Lithium triborate has a 7.78 eV band gap.

Cd₁₂Ge₁₇B₈O₅₈ is a wide-gap material. Its band gap is around 4.27 eV.

For cobalt monoboride, the band gap is zero.

The band gap of Ba₂Ca(BO₂)₆ is around 6.97 eV.

What is the band gap of Re₃B? It has none, as it is a metal.

B₄NdRh₄ is a metallic conductor, and has no band gap.